Take the energy gap of LaS0.108Se0.892F to be around 2.23 eV.

$E_g$(CuIn2Se3.5) = 1.22 eV.